Measured properties

Ag0.5Ga0.5Ge0.5Se2 (I-42d) | measured | unit cell a = 5.806 Å, c = 10.349 Å
Mo0.96Co0.04S2 (P63/mmc, nanostructure) | measured | unit cell a = 3.148 Å
CrH11C6N2Cl3 (P21/c, 150 K) | measured | unit cell 11.28 Å³ per atom
YMnO3 (Pnma, film, 137 nm, (010) face) | measured | unit cell a = 5.774 Å, b = 7.377 Å, c = 5.26 Å
Li1.4Nb0.4Fe0.2O2 (Fm-3m, powder, cation-disordered rocksalt) | measured | unit cell a = 4.203 Å
Nd2W3O12 (C2/c, 293 K) | measured | unit cell 14.36 Å³ per atom
PmPo (Fm-3m) | measured | unit cell a = 6.36 Å, 32.16 Å³ per atom
CeRh2As2 (P4/nmm, tetragonal CaBe2Ge2-type) | measured | unit cell a = 4.282 Å, c = 9.848 Å
ScPdSn (P-62c) | measured | unit cell c = 7.108 Å
Cs2In3 (I4/mmm) | measured | unit cell a = 6.91 Å, c = 16.512 Å
Li0.94CoO2 (R-3m) | measured | unit cell a = 2.816 Å, c = 14.06 Å
SrGa4O7 (C2/c, powder) | measured | unit cell a = 13.462 Å, b = 9.22 Å, c = 5.708 Å
SnP2O7 (Pa-3) | measured | unit cell a = 8.25 Å, 14.04 Å³ per atom
SbSe6IF6 (P2/c) | measured | unit cell 23.41 Å³ per atom
NiTe (P63/mmc) | measured | unit cell a = 3.955 Å, c = 5.359 Å, 18.15 Å³ per atom
C18H19Cl2FeN6O3S2 (Cc, 260 K) | measured | unit cell 11.13 Å³ per atom